The valence and conduction bands of K₂Hg₃Ge₂S₈ are separated by approximately 2.7 eV. For PbHg₃Ti₄O₁₂, E_g = 2.12 eV. The conduction band of Cd₂Hg₂Br₂S₂ lies 2.41 eV above its valence band. For Hg₃Li, the band gap is zero. Cd₄HgTe₅ has a band gap of 1.05 eV. KHgSbSe₃ is a semiconductor whose band gap is about 1.85 eV.